K7NbAs4 is characterized by a gap of 1.8 eV. The valence and conduction bands of cobalt diarsenide are separated by 0.35 eV. KFe2As2 is a metallic conductor, and has no gap. With a gap of around 1.8 eV, Cs3BAs2 is a semiconductor.